Laboratory data

Sc2Si2O7 (C2/m, powder): Approximate Y content x in Sc2-xYxSi2O7 made at 1300 degC at which 29Si NMR shows a local change in the Si tetrahedron's configuration; X-ray diffraction shows the same beta (thortveitite) long-range structure for all x from 0 to 2 by measurement -> value 1.15 Y atoms per formula unit
Y2Si2O7 (C2/m, powder): Approximate Y content x in beta-Sc(2-x)Y(x)Si2O7 (x = 2 is pure Y2Si2O7) at which 29Si NMR shows a local change in the configuration of the Si tetrahedron, while the long-range beta structure is kept across the whole solid solution by measurement -> value 1.15 Y atoms per formula unit